Ni(CN)2 (Eg = 2.0 eV) is a semiconductor. YbNi2 is metallic, so its band gap is 0 eV.